Laboratory data

| compound | unit cell, measured |
|---|---|
| Na2In2GeSe6 (Cc, 293 K) | 28.33 Å³ per atom |
| MnAlGe (P4/nmm) | a = 3.914 Å |